| Material | Bandgap (eV) |
|---|---|
| MgTe | 3.5 |
| LiMgP0.83V0.17O4 | 3.9 |